Bandgap
- LuNiAl: 0 eV
- NiCr₂O₄: 1.8 eV
- Ni₂Mo₃O₈: 1.7 eV
- Ni₃Sn: 0 eV